By experiment, one obtains for C11H4F3NS (P-1, 150 K) a unit cell of 11.6 Å³ per atom.
Measurements on Cu2GeTe3 (Imm2, powder) yield a unit cell of b = 12.64 Å.
By experiment, one obtains for Ta4GaSe8 (F-43m) a unit cell of a = 10.37 Å.
Measurements on CuRh1.3Pt0.7Se4 (Fd-3m) yield a unit cell of a = 10.33 Å.
Measurements on Y3FeB7 (Cmcm) yield a unit cell of a = 3.42 Å, b = 15.86 Å, c = 9.4 Å, 11.6 Å³ per atom.
By experiment, one obtains for HfS3 (P21/m, powder, monoclinic ZrSe3-type) a unit cell of a = 5.11 Å, b = 3.61 Å, c = 8.97 Å.
Measurements on AlFeCo2 (Fm-3m, polycrystal) yield a unit cell of a = 5.73 Å.
By experiment, one obtains for Sr2VO4 (I4/mmm, powder, 20 K) a unit cell of a = 3.83 Å, c = 12.55 Å.
Measurements on CsC (P-62m) yield a unit cell of a = 8.64 Å.
Measurements on As (R-3m, 4 K) yield a unit cell of a = 3.76 Å, c = 10.44 Å, 21.3 Å³ per atom.
Measurements on BaNdGaO4 (P212121) yield a unit cell of a = 5.85 Å, b = 7.14 Å, c = 9.95 Å, 14.8 Å³ per atom.
By experiment, one obtains for Pb0.20Sn0.80S0.92 (Pnma, film) a unit cell of a = 11.31 Å, b = 4 Å, c = 4.26 Å.
By experiment, one obtains for Fe5Si3 (P63/mcm, powder, hexagonal Mn5Si3-type, 300 K) a unit cell of a = 6.75 Å, c = 4.74 Å.
By experiment, one obtains for Li8TeN2 (I41md, powder) a unit cell of a = 7.22 Å, c = 10.28 Å.
By experiment, one obtains for SbAsPd5 (Fd-3m) a unit cell of a = 12.28 Å, 16.5 Å³ per atom.
Measurements on In6Se7 (P21/m) yield a unit cell of c = 17.66 Å.
By experiment, one obtains for AuPt4 (Fm-3m) a unit cell of a = 3.96 Å.
By experiment, one obtains for Mn1.7Fe1.3Sn (P63/mmc) a unit cell of a = 5.55 Å, c = 4.43 Å.
Measurements on C26H12F2N2O4 (P21/c, 295 K) yield a unit cell of a = 16.54 Å, b = 8.39 Å, c = 7.21 Å.
By experiment, one obtains for TlZnSClO4 (P21/c) a unit cell of 17.5 Å³ per atom.
By experiment, one obtains for Ce2I6O19 (Pnma, 193 K) a unit cell of a = 6.83 Å, b = 16.67 Å, c = 14.25 Å, 15.0 Å³ per atom.
By experiment, one obtains for C2H3O2 (P21/c, 180 K) a unit cell of 8.7 Å³ per atom.
By experiment, one obtains for Fe2AsH19SO18 (P-1) a unit cell of 9.1 Å³ per atom.
By experiment, one obtains for K2PdCl4 (P4/mmm) a unit cell of a = 7.04 Å, c = 4.1 Å, 29.0 Å³ per atom.